| formula | magnetic order, lab-measured |
|---|---|
| Cu4Dy3Si4 (Immm, by neutron diffraction, on a powder) | antiferromagnetic |
| Gd2CoGa8 (P4/mmm, tetragonal Ho2CoGa8 type) | antiferromagnetic |
| YbNiAl (P-62m, of the Yb moments, at low temperature, for Yb) | antiferromagnetic |
| La2CoO4 (Cmce) | antiferromagnetic |
| VPO4 (Cmcm, doubling the 5.2 Å axis, antiparallel along the chains, at 2 K, by neutron diffraction, on a powder) | antiferromagnetic |
| Cu3Mo2O9 (Pnma, orthorhombic Pnma) | antiferromagnetic |
| EuGa4 (I4/mmm, BaAl4-type tetragonal, 4.5 K) | antiferromagnetic |
| DyGa3 (R-3m, collinear, with k = (1/2, 0, 1/2), at 3.5 K, by neutron diffraction, on a powder) | antiferromagnetic |
| GdAl2 (Fd-3m, at low temperature) | ferromagnetic |
| KCuO2 (Cmcm, diamagnetic) | none |
| La2NiMnO6 (P21/c, ceramic, monoclinic B-site ordered double perovskite, 5 K) | ferromagnetic |
| Hg2Os2O7 (Fd-3m, probably in an all-in–all-out pattern, at 2.3 K, by muon spin rotation, on a polycrystal) | antiferromagnetic |
| Ni2P2U (I4/mmm, of the U moments, by neutron diffraction, for U) | antiferromagnetic |
| KCr4O8 (I4/m, at low temperature) | ferromagnetic |
| USeO (P4/nmm, at 4.2 K) | antiferromagnetic |
| FePO4 (Pnma, at 2 K, by neutron diffraction, on a powder) | antiferromagnetic |
| NaCrGe2O6 (C2/c, at 1.5 K, by neutron diffraction, on a powder) | ferromagnetic |
| BaPr2MnS5 (I4/mcm, of the Mn moments, down to 2 K, by magnetic susceptibility and specific heat, on a polycrystal, for Mn) | antiferromagnetic |
| UGe3 (Pm-3m) | none |
| NdTiO3 (Pnma, of the Ti moments, in a G-type pattern, at low temperature, for Ti) | antiferromagnetic |
| EuMgSi (Pnma, at 5.5 K, by neutron diffraction, on a powder) | antiferromagnetic |
| Pu2Pt3Si5 (Ibam, orthorhombic U2Co3Si5-type) | ferromagnetic |
| NdFe4P12 (Im-3, of the Nd moments, at low temperature, for Nd) | ferromagnetic |
| U3Si2 (P4/mbm, down to 2 K, by heat capacity and resistivity, on a polycrystal) | none |